It takes approximately 1.67 eV to lift an electron across the band gap of CrFeO3. Consider Fe2TiO5, which has a band gap of 2.2 eV. For FePS, the band gap is 0.25 eV. RbFe2As2 is metallic, so its band gap is 0 eV. The valence and conduction bands of NdFeO3 are separated by around 2.06 eV. The band gap of CeFeGe3 is 0 eV, as it is metallic.